For CeRhSn2, the gap is zero. Ce2Zn17 has a gap of 0 eV. It is a metal. How wide is the gap in Ce3Pt3Sb4? It's about 0.08 eV. The gap of CeSi is 0 eV, as it is metallic.